When SnH14C6S2F4 (P21/c, 120 K) is measured, the unit cell is 10.43 Å³ per atom.
When SrAs3 (C2/m, powder, 295 K) is measured, the unit cell is a = 9.6 Å, b = 7.65 Å, c = 5.86 Å.
When Ti0.5Cr0.5AlCo2 (Fm-3m, 295 K) is measured, the unit cell is a = 5.816 Å.
When BaGd2ZnO5 (Pnma, powder) is measured, the unit cell is a = 12.494 Å, b = 5.774 Å, c = 7.157 Å.
Researchers measured CuF2(H2O)2(C4H4N2) (P21/c, monoclinic, ambient-pressure phase) and found that its unit cell is a = 7.693 Å, b = 7.557 Å, c = 6.897 Å.
When SmMgGa (P-62m) is measured, the unit cell is c = 4.475 Å.
When TiSe (P63/mmc) is measured, the unit cell is a = 3.559 Å, c = 6.22 Å, 17.06 Å³ per atom.
Researchers measured C8H10FeN4O6S2 (P-1, 300 K) and found that its unit cell is 10.16 Å³ per atom.
Researchers measured C (Fd-3m, 303 K) and found that its unit cell is a = 3.567 Å, 5.67 Å³ per atom.
Researchers measured CeRhGe3 (I4mm, 300 K) and found that its unit cell is a = 4.398 Å.
Researchers measured Cr3B7ClO13 (Pca21) and found that its unit cell is a = 8.565 Å, b = 8.613 Å, c = 12.145 Å, 9.33 Å³ per atom.
Researchers measured ZnGa2S4 (I-42m) and found that its unit cell is a = 5.278 Å, c = 10.418 Å.
When Na5ReO6 (C2/m) is measured, the unit cell is 10.83 Å³ per atom.
When SmFe4P12 (Im-3) is measured, the unit cell is a = 7.803 Å.
When K2Ag2GeS4 (C2/c) is measured, the unit cell is 24.66 Å³ per atom.
Researchers measured ZrPt (Pm-3m) and found that its unit cell is a = 3.31 Å, 18.13 Å³ per atom.
Researchers measured EuH9C5N2O8 (C2, 293 K) and found that its unit cell is 10.27 Å³ per atom.
Researchers measured C4H4N2O (P-1, 295 K) and found that its unit cell is 9.27 Å³ per atom.
Researchers measured UCrC2 (Pnma) and found that its unit cell is a = 5.433 Å, b = 3.231 Å.
Researchers measured C5H2NCl3 (P21/c, 298 K) and found that its unit cell is 15.49 Å³ per atom.
Researchers measured InTe2O5F (C2221, 293 K) and found that its unit cell is a = 6.964 Å, b = 11.3 Å, c = 13.088 Å, 14.30 Å³ per atom.
Researchers measured Lu2Se3 (Fddd) and found that its unit cell is c = 23.877 Å.
Researchers measured Yb2Te2S2O13 (P-1, 298 K) and found that its unit cell is 14.51 Å³ per atom.
When BaAg2Ge2 (I4/mmm) is measured, the unit cell is a = 4.58 Å, c = 10.69 Å, 22.42 Å³ per atom.
Researchers measured TbNbO4 (C2/c, 296 K) and found that its unit cell is 12.99 Å³ per atom.
Researchers measured NdV2BiO8 (I41/amd) and found that its unit cell is a = 7.319 Å.
Researchers measured MgSiO3 (Pnma) and found that its unit cell is a = 4.932 Å, b = 6.899 Å, c = 4.775 Å, 8.12 Å³ per atom.
Researchers measured Zn4FeO5 (P63mc) and found that its unit cell is a = 3.27 Å, c = 5.223 Å.
When CePd2P2 (I4/mmm, powder, ThCr2Si2-type tetragonal, 300 K) is measured, the unit cell is a = 4.159 Å, c = 9.901 Å.
When Cs4Sn2Au7 (R-3m) is measured, the unit cell is a = 6.844 Å, c = 29.233 Å, 30.41 Å³ per atom.
Researchers measured GaH12C4NCl4 (Pbcm, 100 K) and found that its unit cell is a = 6.282 Å, b = 12.807 Å, c = 14.039 Å, 12.83 Å³ per atom.
Researchers measured V0.87CoSb (F-43m) and found that its unit cell is a = 5.804 Å.